Task: give the experimental result for PbCrO3 (Pm-3m, cubic perovskite).
Answer: magnetic order antiferromagnetic

Task: give the experimental result for Mn5SiC (Cmc21, at 4 K, by neutron diffraction, on a powder).
Answer: magnetic order ferrimagnetic

Q: What magnetic order has been measured for TbMn2 (Fd-3m, in a slight rhombohedral distortion of the cubic structure, at 2 K, by neutron diffraction, on a single crystal)?
A: antiferromagnetic.

Task: give the experimental result for NpSe (Fm-3m).
Answer: magnetic order antiferromagnetic

Q: What magnetic order has been measured for ThMn2 (P63/mmc)?
A: antiferromagnetic.

Task: give the experimental result for CeZn2 (Imma, in ferromagnetic sheets stacked antiferromagnetically, at 4.2 K, by neutron diffraction).
Answer: magnetic order antiferromagnetic

Q: What magnetic order has been measured for NdRu4Sb12 (Im-3, of the Nd moments, at low temperature, for Nd)?
A: ferromagnetic.

Q: What magnetic order has been measured for BaCdVO(PO4)2 (Pca21, orthorhombic low-temperature phase)?
A: antiferromagnetic.

Q: What magnetic order has been measured for FeMnVGa (Fm-3m, disordered L2_1-type Heusler, Fe/Mn mixed 50:50, 3 K)?
A: ferromagnetic.

Task: give the experimental result for Ni3V2O8 (Cmce, commensurate, with a weak ferromagnetic moment, at 1.6 K, by neutron diffraction, on a powder and a single crystal).
Answer: magnetic order antiferromagnetic

Q: What magnetic order has been measured for GdTe3 (Cmcm, layered orthorhombic RTe3 type, 1.72 K)?
A: antiferromagnetic.

Task: give the experimental result for V2O3 (C2/c, in alternating ferromagnetic layers normal to the 5.0 Å axis, at 77 K, by neutron diffraction, on a powder and single crystals).
Answer: magnetic order antiferromagnetic

Task: give the experimental result for Ga5OsU (P4/mmm, of the U moments, for U).
Answer: magnetic order none

Task: give the experimental result for TbGe2Ru2 (I4/mmm, of the Tb moments, modulated in two dimensions, at 2.5 K, by neutron diffraction, on a single crystal, for Tb).
Answer: magnetic order antiferromagnetic

Q: What magnetic order has been measured for CeIr3Si2 (Imma, orthorhombic ErRh3Si2-type)?
A: antiferromagnetic.

Task: give the experimental result for Dy2InNi2 (Cmmm, of the Dy moments, down to 1.9 K, by magnetic and heat-capacity measurements, for Dy).
Answer: magnetic order antiferromagnetic